How wide is the bandgap in As₂Se₃? It's 2.1 eV. La₄Se₃O₄ has a wider bandgap (1.89 eV) than K₂Ag₂SnSe₄ (1.8 eV). For CsInSe₂, Eg = 2.81 eV. The bandgap is 1.35 eV in InSb₂Se₄Br, against 1.28 eV in Y4O4Se2.83.